Barium zirconium sulfide has a band gap of 1.81 eV.

What is the band gap of zirconium monosilicide (ZrSi)? It has none, as it is a metal.

Zirconium triselenide (ZrSe₃) and CsCuZrS₃ have band gaps of 1.1 and 1.42 eV, respectively.

The valence and conduction bands of zirconium pentatelluride are separated by 0.07 eV.

Zr₅Sb₃ is a metal ($E_g$ = 0 eV).